Eg(CaMg1.42Zn0.58N2) = 2.8 eV. With a band gap of about 1.58 eV, CaCd₂P₂ is a semiconductor. For CaNi₂, the band gap is zero. How wide is the band gap in Ca₃GeO? It's around 0.8 eV. The conduction band of CaMgSi lies 0.26 eV above its valence band. CaC₆ is a metal (Eg = 0 eV).